For Ni0.3333TiS2, the gap is zero.

Another example is antimony sulfide iodide, with a gap of about 1.84 eV.

The gap of vanadium tetrasulfide (1.0 eV) is narrower than that of SrTmCuS3 (2.57 eV).